The band gap is 2.66 eV in Sr4V2(Se2O7)3, against 2.53 eV in Hg4BiSe2Cl5. The band gap of CuSe2Cl (1.45 eV) is narrower than that of Rb3AuP2Se8 (2.22 eV). Cu1.96Zn0.99Ge0.28Si0.74Se4 has a band gap of around 1.86 eV. The conduction band of Cu2ZnSn0.8Si0.2Se4 lies approximately 1.3 eV above its valence band.